| Crystal | E_g (eV) |
|---|---|
| barium thioaluminate (BaAl2S4) | 4.1 |
| Ba5Nb4O15 | 3.8 |
| BaLa2ZnO5 | 4.7 |
| Ba3SiO | 0.62 |
| Ba1.25Sr0.75ZnWO6 | 3.34 |
| LiBa2InS4 | 3.05 |
| Ba2ThS6 | 2.46 |
| BaCo2As2 | 0 |
| BaPb3 | 0 |
| BaTi(PO4)2 | 3.8 |